Measured properties

## CdCr2O4 (Fd-3m, 295 K): pressure coefficient of the second-highest infrared-active TO phonon
Measured results
value: 3.75 cm-1/GPa

## LiNbO3 (R3c, ferroelectric): E(TO1), uniaxial compression along y, Z(XX)Z geometry; positive = hardening under compression
Measured results
value: 3.62 cm-1/GPa

## Al2O3 (R-3c, corundum): A1g mode at 417 cm-1, hydrostatic pressure
Measured results
value: 1.97 cm-1/GPa

## MoSe2 (P63/mmc, 2H): E2g(1)
Measured results
value: 1.3 cm-1/GPa

## CaTiO3 (Pnma, orthorhombic perovskite, 300 K): Ag mode at 155 cm-1, linear fit 0-25 GPa
Measured results
value: 1.28 cm-1/GPa

## C10H8 (P21/c, 295 K): Pressure coefficient dν/dP of the intramolecular Raman mode at 724.7 cm-1 (ambient); positive = stiffens under hydrostatic pressure
Measured results
value: 4.1 cm-1/GPa

## C0.985B0.015 (Fd-3m, doped, cubic diamond): 1200 cm-1 band, below 14 GPa
Measured results
value: 3.24 cm-1/GPa

## MgTiO3 (R-3, powder, 295 K): Pressure slope of the Eg Raman mode at 641 cm-1 (Ti-O stretch), linear fit from 0 to 12 GPa; positive means the frequency rises on compression
Measured results
value: 4.689 cm-1/GPa

## ZrSiTe (P4/nmm): Linear pressure coefficient of the higher-frequency A1g Raman mode (A1g^2, Zr and Te moving along c) of ZrSiTe under external pressure from 0 to 10 GPa (pressure, not biaxial strain); positive means the mode hardens on compression
Measured results
value: 2.1 cm-1/GPa

## C10H8 (P21/c, 295 K): Pressure coefficient dν/dP of the intermolecular Raman mode at 122.7 cm-1 (ambient); positive = stiffens under hydrostatic pressure; the shift becomes sublinear at higher pressure
Measured results
value: 43.7 cm-1/GPa

## Sb2S3 (Pnma, powder, orthorhombic Pnma, 300 K): Ag(2), linear coefficient at ambient pressure
Measured results
value: 9.7 cm-1/GPa

## Cd(GaS2)2 (I-4, 295 K): Zero-pressure slope with hydrostatic pressure of the highest transverse optical mode, B(TO) at 363 cm-1, linear term of a quadratic fit; positive means stiffening on compression
Measured results
value: 5.3 cm-1/GPa

## VO2 (P21/c, monoclinic M1, 300 K): Ag(2) at 190 cm-1, below 13.9 GPa
Measured results
value: 0.36 cm-1/GPa

## ZnGa2Se4 (I-42m, defect stannite, 300 K): A1 symmetry, first mode, linear coefficient at zero pressure
Measured results
value: 4.3 cm-1/GPa

## Y2O3 (C2/m, nanostructure, 295 K): Linear pressure coefficient dω/dP of the Raman mode of monoclinic B-type Y2O3 at 470.7 cm-1 (zero pressure; tentatively Ag(11)); positive means the mode stiffens under hydrostatic compression
Measured results
value: 3.24 cm-1/GPa

## TiTa2O7 (C2/m, powder, monoclinic 3x3 shear ReO3 structure, 300 K): 577 cm-1 Ti-O mode (unit implied)
Measured results
value: 8.2 cm-1/GPa

## CeO2 (Fm-3m, powder, fluorite): F2g
Measured results
value: 3.3 cm-1/GPa

## GeO2 (P3221, powder): Pressure slope of the frequency of the strong 442 cm-1 A1 Raman mode of quartz-type GeO2 (positive = stiffens under compression)
Measured results
value: 8.6 cm-1/GPa

## WS2 (P63/mmc): Hydrostatic pressure coefficient of the Raman-active interlayer shear mode (26.5 cm-1 at ambient pressure) of a thick 2H-WS2 flake, in the low-pressure range (below 1 GPa); positive means the mode hardens with pressure
Measured results
value: 2.85 cm-1/GPa

## Zn(IO3)2 (P21, powder, monoclinic): A mode at 80 cm-1, zero-pressure slope
Measured results
value: 3.63 cm-1/GPa

## C (P63/mmc, graphite): G mode (E2g in-plane), initial slope
Measured results
value: 4.7 cm-1/GPa

## InN (P63mc, film, wurtzite, 300 K): A1(TO), zone centre, linear coefficient
Measured results
value: 5.3 cm-1/GPa

## Os (P63/mmc, 300 K): Initial slope of the Raman-active E2g phonon frequency with hydrostatic pressure at 300 K (linear term of a quadratic fit up to 14 GPa, 164.9 cm-1 at zero pressure); positive means the mode stiffens on compression
Measured results
value: 0.73 cm-1/GPa

## HfS3 (P21/m, monoclinic P2_1/m, 300 K): Bg mode at 141 cm-1
Measured results
value: 3.34 cm-1/GPa